The band gap is 0.52 eV in Eu(CdSb)2, against 0.23 eV in ScPdSb. The conduction band of TiIrSb lies around 2.4 eV above its valence band. EuRu4Sb12 has no band gap: it is a metal. Consider Ce3Sb4Au3, which has a band gap of 0.07 eV. Sb5O7I has a band gap of approximately 3.3 eV. Cs3Bi0.8Sb1.2Br9 is a semiconductor whose band gap is about 2.45 eV. With a band gap of around 1.5 eV, copper antimony disulphide (CuSbS2) is a semiconductor. FeSb2Te possesses a band gap of 0.27 eV. With a band gap of about 1.49 eV, Al0.8Ga0.2Sb is a semiconductor.